Mn3AlN
Forbidden gap: 0 eV

MnCd4Te5
Forbidden gap: 1.72 eV

Mn3Pt
Forbidden gap: 0 eV

manganese (Mn)
Forbidden gap: 0 eV

manganese chromite (MnCr2O4)
Forbidden gap: 2.5 eV

Mn2Ga
Forbidden gap: 0 eV